compound & method & value [eV per unit x] \\
\hline
GaN (P63mc, film, 295 K): Slope dEg/dx of the room-temperature band gap of InxGa1-xN with In fraction x, linear fit for x up to 0.15, in layers strained in plane to GaN (negative: In narrows the gap) & experiment & -3.28 \\
SbSI (Pnma, nanostructure): Slope of the indirect band gap with Se content x in SbS1-xSexI, where Se replaces S (not I): linear fit over x = 0 to 1, starting from 1.852 eV at x = 0; negative means Se narrows the gap & experiment & -0.21 \\
GaN (P63mc, film, 295 K): Slope dEg/dx of the room-temperature band gap of wurtzite InxGa1-xN with the In fraction x on the Ga site, from a linear fit for x up to 0.25 (intercept 3.39 eV), with the measured gaps corrected to zero strain; negative means that In narrows the gap & experiment & -3.57 \\
ZnS (F-43m, film, 295 K): Initial slope dEg/dx of the room-temperature band gap of ZnS1-xTex at the ZnS end (x = 0), per unit fraction x of S replaced by Te: the linear coefficient of the wide-range fit Eg(x) = 3.73 - 5.27x + 3.80x^2 eV to measured gaps; negative means Te narrows the gap & experiment & -5.27 \\